Band gap
- U₃Bi₄Ni₃: 0.1 eV
- Ni₃B: 0 eV
- CeIn₂Ni₉: 0 eV
- Ni₃CuN: 0 eV
- NiS: 0.15 eV
- MgTi(NiSb)₂: 0.22 eV